Some typical values of the gap are 1.75 eV for Cu2CdGeS2.4Se1.6, 0.38 eV for Ge0.825Sn0.175, 3.15 eV for Ca2GeGa2S6O, 1.16 eV for Ge38Sb8I8, 3.6 eV for CsLaGeS4, 0 eV for ErAgGe, 1.6 eV for BaGe7P12, 0 eV for CeFeGe3, 1.74 eV for Cu2EuGeSe4 and 0.25 eV for Ag2GeTe3.